KCu4S3 is metallic, so its bandgap is 0 eV.

Cu2WS4's bandgap is around 2.1 eV.